The energy gap of RuS1.90 (1.25 eV) is narrower than that of Ba3Zr2S7 (1.28 eV).